The accepted value for the band gap of Cs2SnCl5.11Br0.89 is 4.42 eV. Cs2MgGe3Se8 is known to have a band gap of approximately 2.04 eV. With a band gap of approximately 2.24 eV, Cs3AuP2Se8 is a semiconductor. The band gap of Cs3(Sb0.43Bi0.57)2Br9 is 2.11 eV. CsEuCl3 is a semiconductor. Its band gap is around 2.91 eV. Eg(CsGaSnS4) = 3.02 eV.